Silver tetraiodobismuthate has a bandgap of around 1.72 eV. AgTlSe₂ has a bandgap of about 0.72 eV. AgIn₅Te₈ (alloy) is a semiconductor whose bandgap is approximately 0.99 eV. UAgCu₄ is metallic, so its bandgap is 0 eV. CsAgCdS₂ has a bandgap of 2.42 eV. CsAgTeS₃ is characterized by a bandgap of approximately 2.4 eV.